Laboratory data

- Co2P2H12O13 (P21/c): unit cell (measured) 8.74 Å³ per atom
- Sr2Fe0.97Te0.89O6 (C2/m, 295 K): unit cell (measured) b = 5.596 Å
- C2H7O5NSe (P21/c): unit cell (measured) 9.31 Å³ per atom
- C4H12I4N2 (P-1, 295 K): unit cell (measured) a = 6.515 Å, b = 7.495 Å, c = 8.13 Å
- In0.868Pd2.484Cu0.648 (I4/mmm): unit cell (measured) a = 4.127 Å, c = 7.228 Å
- Pb3O4 (P42/mbc, 293 K): unit cell (measured) a = 8.811 Å, c = 6.563 Å, 18.20 Å³ per atom
- YbRhIn4 (Pmma): unit cell (measured) b = 4.225 Å
- CF4 (C2/c): unit cell (measured) 13.32 Å³ per atom
- MgTi0.96Sn0.04O3 (R-3): unit cell (measured) a = 5.055 Å, c = 13.904 Å
- SmCuTeS (Pbca, 153 K): unit cell (measured) a = 7.519 Å, b = 12.637 Å, c = 7.529 Å
- IrO2 (P42/mnm): unit cell (measured) a = 4.499 Å, c = 3.146 Å, 10.61 Å³ per atom
- Pd3Bi2Se2 (C2/m, monoclinic parkerite-type, 296 K): unit cell (measured) a = 11.74 Å, b = 8.434 Å, c = 8.416 Å